The valence and conduction bands of LaTa3O9 are separated by about 3.87 eV.

Another example is La2Se3, with a bandgap of about 2.3 eV.

LaRu4Sb12 is a metal (E_g = 0 eV).

E_g(Sr0.97La0.03TiO3) = 3.12 eV.